Another example is Lu2SO2, with a band gap of around 4.48 eV. The valence and conduction bands of LaOCuS are separated by 3.1 eV. Eg(silver chromite (AgCrO2)) = 1.68 eV. The conduction band of yttrium iridate lies 0.4 eV above its valence band.